ZnSe is characterized by a forbidden gap of 2.7 eV. ZnSe0.5Te0.5 has a forbidden gap of around 2.3 eV. Li2ZnSiS4 is known to have a forbidden gap of 3.9 eV. AgZnPS4 has a forbidden gap of 2.76 eV. The accepted value for the forbidden gap of CsYbZnS3 is 2.61 eV. Pb3Yb is a metal (Eg = 0 eV).